CdO possesses a band gap of 0.84 eV.

The conduction band of GdAl3(BO3)4 lies 7.08 eV above its valence band.

CdFe2O4's band gap is approximately 2.3 eV.

The band gap of Rb0.25WO3 is 0 eV, as it is metallic.